As measured, TiC0.7N0.3 (Fm-3m, 298 to 1273 K) is found to have a linear thermal expansion coefficient of 8.5 10⁻⁶/K.

Co0.7Ni0.3Zr2 (I4/mcm, along c, 303 to 573 K) was studied experimentally, and its linear thermal expansion coefficient equals -3 10⁻⁶/K.

LiGaS2 (Pna21, powder, along c, 303 to 723 K) was studied experimentally, and its linear thermal expansion coefficient equals 6.8 10⁻⁶/K.

As measured, FeSiO3 (P21/c, powder, along c, 293 to 901 K) is found to have a linear thermal expansion coefficient of 10 10⁻⁶/K.